What is the band gap of cobalt diarsenide (CoAs2)? It is 0.35 eV. IrAsSb exhibits a band gap of 0.4 eV. $E_g$(Mn2As4H32S16N8) = 2.31 eV. Arsenic (As) exhibits a band gap of around 0.3 eV. Europium iron arsenide (EuFe2As2) is metallic, so its band gap is 0 eV. AsP is characterized by a band gap of 0.23 eV. EuCuAs has no band gap: it is a metal. Take the band gap of NaAsS2 to be approximately 2.23 eV. InAs0.4Sb0.6 possesses a band gap of around 0.1 eV. For Eu(ZnAs)2, $E_g$ = 1.12 eV.